With a gap of about 8.23 eV, CsBe2BO3F2 is an insulator. Take the gap of Bi4B2O9 to be around 3.02 eV.